Laboratory data

[experimental] BaTiO3 (P63/mmc, 6-layer polytype, powder): Fraction of the face-sharing octahedral Ti sites (4f) occupied by Sc in 6H BaTi0.8Sc0.2O2.9 (random substitution would give 0.2): value = 0.037 Sc atoms per site